| formula | unit cell, measured |
|---|---|
| H5C6NClF (Pbca) | a = 5.3 Å, b = 14.61 Å, c = 15.76 Å, 10.9 Å³ per atom |
| PtO2 (Pnnm) | a = 4.48 Å, b = 4.54 Å, c = 3.14 Å |
| Ni0.98Al0.02O (Fm-3m, film) | a = 4.16 Å |
| Cu2AsO5 (Pnnm) | a = 8.21 Å, b = 8.59 Å, c = 5.93 Å, 13.1 Å³ per atom |